The bandgap is 2.43 eV for Tm2S3, 1.6 eV for LaTmS3, 0.3 eV for TmTe, 0 eV for Tm, 3.29 eV for TmCrO3 and 0 eV for UCo2Ge2.